Cesium lithium molybdate is known to have a band gap of 4.2 eV. Mo7Ir3 is metallic, so its band gap is 0 eV. Lead oxymolybdate (Pb2MoO5) exhibits a band gap of approximately 4.25 eV. ErMo6Se8 is a metal, with no band gap. DyMo6Se8 has no band gap: it is a metal. The band gap of Mo3Re is 0 eV, as it is metallic.